formula & method & unit cell \\
\hline
GaS (R-3m, 3-layer polytype, film) & experiment & a = 3.594 Å, c = 23.174 Å \\